Li₂BaSnSe₄
Band gap: 2.18 eV

Al0.08In1.92Se3
Band gap: 1.8 eV